Reported measurements

By experiment, one obtains for CaSiO3 (C2/c, at 656 nm, greatest principal value) a refractive index of 1.649. By experiment, one obtains for Sr2SiO4 (P21/c, at 656 nm, middle principal value) a refractive index of 1.727. Measurements on Ba2Si3O8 (P21/c, powder, at 589 nm, least principal value) yield a refractive index of 1.62. By experiment, one obtains for BaTiO3 (P4mm, film, at 632 nm, tetragonal perovskite, in the basal plane, 300 K) a refractive index of 2.41. Measurements on ThO2 (Fm-3m, at 390 nm, fluorite, 300 K) yield a refractive index of 2.18. By experiment, one obtains for Cu2H3ClO3 (P21/m, at 589 nm, least principal value) a refractive index of 1.775. Measurements on Ba2SiO4 (Pnma, at 589 nm, greatest principal value) yield a refractive index of 1.83. Measurements on RbIO4 (I41/a, powder, at 589 nm, in the basal plane) yield a refractive index of 1.603. Measurements on Cs2CuCl4 (Pnma, at 589 nm, greatest principal value) yield a refractive index of 1.676. Measurements on BN (P63/mmc, at 1000 nm, along c) yield a refractive index of 1.5333. Measurements on CuH4(OF)2 (C2/m, at 589 nm, least principal value) yield a refractive index of 1.51. By experiment, one obtains for Ca2MgP2(H2O5)2 (P-1, at 589 nm, middle principal value) a refractive index of 1.642. By experiment, one obtains for Al0.618Ga0.382N (P63mc, film, at 1064 nm, in the basal plane) a refractive index of 2.155. Measurements on N2 (Pa-3, film, at 670 nm, 19 K) yield a refractive index of 1.252. By experiment, one obtains for KY(WO4)2 (C2/c, at 1060 nm, middle principal value) a refractive index of 2.011. By experiment, one obtains for CaCO3 (R-3c, at 486 nm, along c) a refractive index of 1.4907. Measurements on BaMg(CO3)2 (R-3c, at 589 nm, along c, 298 K) yield a refractive index of 1.519. Measurements on BaTiS3 (P63/mmc, in the basal plane) yield a refractive index of 2.61. By experiment, one obtains for KNbO3 (Amm2, at 846 nm, greatest principal value) a refractive index of 2.28. Measurements on AgF (Fm-3m) yield a refractive index of 1.73. By experiment, one obtains for Al0.144Ga0.856N (P63mc, at 632.8 nm, wurtzite (hexagonal), in the basal plane) a refractive index of 2.319. Measurements on MnCl2 (R-3m, powder, at 589 nm, along c) yield a refractive index of 1.622. Measurements on ZnSiAs2 (I-42d, at 1000 nm, along c) yield a refractive index of 3.3928. By experiment, one obtains for CaHPO4 (P-1, at 589 nm, middle principal value) a refractive index of 1.615. Measurements on SrS (Fm-3m, at 589 nm) yield a refractive index of 2.107. By experiment, one obtains for CuH4(OF)2 (C2/m, at 589 nm, greatest principal value) a refractive index of 1.54. Measurements on KBe2BO3F2 (R32, at 400 nm, in the basal plane) yield a refractive index of 1.492. By experiment, one obtains for Tl3AsS4 (Pnma, at 632.8 nm, middle principal value) a refractive index of 2.825. Measurements on MnCO3 (R-3c, at 589 nm, in the basal plane) yield a refractive index of 1.816. By experiment, one obtains for AgCl (Fm-3m, at 589.3 nm) a refractive index of 2.0622. Measurements on SrBr2(H2O)6 (P321, at 589 nm, in the basal plane) yield a refractive index of 1.576. Measurements on Al0.144Ga0.856N (P63mc, film, at 1064 nm, along c) yield a refractive index of 2.3.